When EuPdIn (Pnma, 295 K) is measured, the resistivity is 23 μΩ cm.

When Ti2GeC (P63/mmc, film, 295 K) is measured, the resistivity is 30 μΩ cm.

Researchers measured Mn3Si (Fm-3m, 300 K) and found that its resistivity is 160 μΩ cm.

When GdAl0.98Si1.02 (I41/amd, 298 K) is measured, the resistivity is 90 μΩ cm.

When CeAuAl3 (I4mm, tetragonal BaNiSn3 type, along c, 295 K) is measured, the resistivity is 37.8 μΩ cm.

When Sn (I41/amd, in the basal plane, 273 K) is measured, the resistivity is 9.013 μΩ cm.

Researchers measured Zr5Sb3 (P63/mcm, polycrystal, 295 K) and found that its resistivity is 360 μΩ cm.

Researchers measured Al (Fm-3m, fcc, 300 K) and found that its resistivity is 2.66 μΩ cm.

When YbNiSi3 (Cmmm, in the basal plane, 295 K) is measured, the resistivity is 60 μΩ cm.

Researchers measured Cd (P63/mmc, polycrystal, 273 K) and found that its resistivity is 6.8 μΩ cm.

Researchers measured CoTe1.77 (P-3m1, in the basal plane, 295 K) and found that its resistivity is 205 μΩ cm.

When LuNi2B2C (I4/mmm, 300 K) is measured, the resistivity is 36 μΩ cm.

When Lu (P63/mmc, in the basal plane, 295 K) is measured, the resistivity is 76.6 μΩ cm.

When Sb (R-3m, polycrystal, 273 K) is measured, the resistivity is 39 μΩ cm.

Researchers measured V11Ge8 (Pnma, polycrystal, 293 K) and found that its resistivity is 350 μΩ cm.

Researchers measured Al (Fm-3m, polycrystal, 293 K) and found that its resistivity is 2.65 μΩ cm.

When Pt2Si (I4/mmm, film, 295 K) is measured, the resistivity is 35.2 μΩ cm.

When Y3Ir (Pnma, polycrystal, 300 K) is measured, the resistivity is 220 μΩ cm.

Researchers measured Yb(Ni2P)2 (P42/mnm, along c, 300 K) and found that its resistivity is 60 μΩ cm.

When FeNi (Fm-3m, 300 K) is measured, the resistivity is 37 μΩ cm.

Researchers measured Ca(FeAs)2 (I4/mmm, along c, 295 K) and found that its resistivity is 456 μΩ cm.

When V2GeN (P63/mmc, polycrystal, 300 K) is measured, the resistivity is 80 μΩ cm.

Researchers measured MoTe2 (P21/m, 1T' monoclinic, 295 K) and found that its resistivity is 1000 μΩ cm.

When Pt3Te4 (R-3m, trigonal layered mitrofanovite, in the basal plane, 295 K) is measured, the resistivity is 26 μΩ cm.

When CuTi2S4 (Fd-3m, 295 K) is measured, the resistivity is 400 μΩ cm.

Researchers measured Ce(AgGe)2 (I4/mmm, along c, 295 K) and found that its resistivity is 106 μΩ cm.

Researchers measured NiSi (Pnma, film, 110 nm, orthorhombic, 295 K) and found that its resistivity is 20 μΩ cm.

Researchers measured Ca3Rh4Sn13 (Pm-3n, 300 K) and found that its resistivity is 112 μΩ cm.

Researchers measured NpIr (P21, monoclinic, UIr type, 295 K) and found that its resistivity is 122 μΩ cm.

When K(FeAs)2 (I4/mmm, in the basal plane, 295 K) is measured, the resistivity is 300 μΩ cm.

Researchers measured Ir (Fm-3m, polycrystal, 273 K) and found that its resistivity is 4.7 μΩ cm.

Researchers measured VC (Fm-3m, 295 K) and found that its resistivity is 60 μΩ cm.